For CuPd, the bandgap is zero. How wide is the bandgap in P2Pd3S8? It's around 2.12 eV. PdTe is a metal (E_g = 0 eV). Pd16S7 has a bandgap of 0 eV. It is a metal. FePd3 has no bandgap: it is a metal. The accepted value for the bandgap of PdS is around 1.6 eV.